Eg(BaBiSe3) = 0.9 eV. The accepted value for the band gap of BaHgSe2 is around 1.56 eV. Ba2TeO is known to have a band gap of around 2.93 eV. BaPrCuS3 exhibits a band gap of 2.1 eV.